Table 5. Band gap of some solids
Material	$E_g$ (eV)
NdTe2	0.48
NdCrO3	3.1
Nd	0
Nd2O3	4.6